According to lab measurements, CoAs3 (Im-3) has a unit cell of a = 8.195 Å, 17.20 Å³ per atom.

According to lab measurements, C8H7IO2Ru (P-1, 150 K) has a unit cell of 12.93 Å³ per atom.

In the laboratory, FeBO3 (R-3c, rhombohedral calcite structure) shows a unit cell of a = 4.626 Å, c = 14.493 Å.

In the laboratory, HoZn (Pm-3m) shows a unit cell of a = 3.548 Å, 22.33 Å³ per atom.

In the laboratory, C14H14I6Sn (Cc, powder, 300 K) shows a unit cell of a = 13.016 Å, c = 14.512 Å.

In the laboratory, Na3CuSnSe4 (P21/c, 293 K) shows a unit cell of 25.19 Å³ per atom.

In the laboratory, PrMgSn (I4/mmm, powder) shows a unit cell of a = 4.492 Å, c = 16.213 Å.

In the laboratory, C10H10Cl4I2N2O2U (C2/m, 293 K) shows a unit cell of 15.22 Å³ per atom.

In the laboratory, BiSBr (Pnma, powder, 295 K) shows a unit cell of c = 9.815 Å.

According to lab measurements, U(HO2)2 (Cmce) has a unit cell of a = 4.242 Å, b = 10.302 Å, c = 6.868 Å.

In the laboratory, CuInS0.3Se1.7 (I-42d, nanostructure) shows a unit cell of a = 5.76 Å, c = 11.52 Å.

According to lab measurements, CsTbF5 (Cmce, 293 K) has a unit cell of a = 14.067 Å, b = 8.163 Å, c = 8.161 Å, 16.73 Å³ per atom.

In the laboratory, BaFe2As0.8P1.2 (I4/mmm, 10 K) shows a unit cell of c = 12.598 Å.

In the laboratory, CuSe (P63/mmc, powder) shows a unit cell of a = 3.939 Å, c = 17.25 Å.

In the laboratory, Al0.60Sc0.40N (P63mc, film) shows a unit cell of a = 3.327 Å, c = 4.942 Å.

According to lab measurements, NdN (Fm-3m) has a unit cell of a = 5.129 Å, 16.87 Å³ per atom.

In the laboratory, Fe3Sn (P63/mmc, powder) shows a unit cell of a = 5.462 Å, c = 4.354 Å.

According to lab measurements, ZrNiAl (P-62m) has a unit cell of a = 6.915 Å.

According to lab measurements, DyNiAl3 (Pnma, polycrystal) has a unit cell of c = 10.611 Å.

In the laboratory, Ba3YbB3O9 (P63cm) shows a unit cell of a = 9.411 Å, c = 17.481 Å, 13.97 Å³ per atom.

According to lab measurements, SrV2P2O9 (Pnma) has a unit cell of a = 14.22 Å, b = 6.514 Å, c = 7.517 Å, 12.43 Å³ per atom.

In the laboratory, GaAs0.9807N0.0193 (F-43m, film) shows a unit cell of a = 5.63 Å.

In the laboratory, Ti6O11 (P-1) shows a unit cell of a = 5.552 Å.

According to lab measurements, K3Fe2O4 (Fddd) has a unit cell of a = 5.961 Å, b = 11.403 Å, c = 17.179 Å, 16.22 Å³ per atom.